Fe2N0.91 (P6322, 295 K) | measured | unit cell a = 4.777 Å, c = 4.416 Å
LiCoO2 (R-3m, powder) | measured | unit cell a = 2.816 Å, c = 14.08 Å
Ga2Pt (Fm-3m) | measured | unit cell a = 5.911 Å, 17.21 Å³ per atom
YbPd3 (Pm-3m) | measured | unit cell a = 4.034 Å, 16.41 Å³ per atom
Y2O3 (Ia-3) | measured | unit cell a = 10.582 Å, 14.81 Å³ per atom
SrAgAs (P63/mmc, powder) | measured | unit cell a = 4.528 Å, c = 8.294 Å
NaNiF3 (Pnma, powder) | measured | unit cell c = 5.369 Å
Pb0.941Ti0.059O1.059 (P4/nmm) | measured | unit cell a = 3.967 Å, c = 4.984 Å